Laboratory data

| formula | unit cell, measured |
|---|---|
| LaAl20V2 (Fd-3m, 293 K) | a = 14.623 Å, 16.99 Å³ per atom |
| Sm3RuO7 (Pna21, 150 K) | a = 14.666 Å, b = 7.415 Å, c = 10.741 Å, 13.27 Å³ per atom |
| C11H9ClN2 (P-1, 119 K) | 10.29 Å³ per atom |
| In2Te5 (C2/c) | a = 16.375 Å, b = 4.33 Å, c = 40.73 Å |
| Re0.60W0.40B2 (P63/mmc) | a = 2.906 Å, c = 7.588 Å |
| Cu2SnS2.1Se0.9 (Cc) | a = 6.73 Å |
| C7H7NO6 (P21/c, 120 K) | a = 3.594 Å, b = 21.115 Å, c = 10.723 Å |
| MnSi (P213) | a = 4.556 Å, 11.82 Å³ per atom |
| GaBH20C6O (P-1, 190 K) | 9.39 Å³ per atom |
| Y2.28Nb1.72O6.91 (Fd-3m, 298 K) | a = 10.328 Å |
| Sr(PdGe)2 (I4/mmm, powder) | a = 4.42 Å, c = 10.104 Å |
| NaTmO2 (Fm-3m) | a = 4.743 Å |
| Ag0.519Pd0.481 (Fm-3m) | a = 3.991 Å |
| Co2MnSi (Fm-3m, polycrystal) | a = 5.65 Å |
| C3H3O2N (Pc, 298 K) | 9.41 Å³ per atom |
| Ho5Ni2In4 (Pbam, powder, 300 K) | b = 17.782 Å |